Consider Hg4BiSe2Cl5, which has a band gap of around 2.53 eV. NdMo6Se8 is a metallic conductor, and has no band gap.